It takes 2.63 eV to lift an electron across the gap of ErV2BiO8. Bismuth monoiodide exhibits a gap of 0.14 eV.